UCu₅ is a metallic conductor, and has no band gap.

The valence and conduction bands of LaTmS₃ are separated by around 1.6 eV.

Consider thulia (Tm₂O₃), which has a band gap of about 5.4 eV.

B₄Rh₄Tm is a metal, with no band gap.

SrTmCuS₃ has a wider band gap (2.57 eV) than thulium monotelluride (0.3 eV).

Eg(thulium vanadate (TmVO₄)) = 3.7 eV.

Tl₃TaS₄ exhibits a band gap of around 2.6 eV.

Take the band gap of Tl₃NbS₄ to be around 2.58 eV.

ScTlS₂ has a band gap of about 1.51 eV.